CsBa2SnS4Cl
Forbidden gap: 2.6 eV

Cs(SbS2)2
Forbidden gap: 2.05 eV

caesium bismuth telluride (CsBi4Te6)
Forbidden gap: 0.1 eV

CsBiGeS4
Forbidden gap: 2.28 eV

CsTl0.9Cl3
Forbidden gap: 2.5 eV

Cs2FeP2Se6
Forbidden gap: 2.02 eV